Band-gap energy
- Cu2OSeO3: 2.5 eV
- Ba2SrSc2Cu2S2O5: 3.12 eV
- Cu0.75Ni0.25: 0 eV
- BaSr2Sc2Cu2S2O5: 3.21 eV